CaPtAs is a metal (Eg = 0 eV).

With a forbidden gap of 2.16 eV, aluminum arsenide is a semiconductor.

The forbidden gap of In0.821Ga0.179As is 0.54 eV.

Hg3AsSe4Br's forbidden gap is 2.1 eV.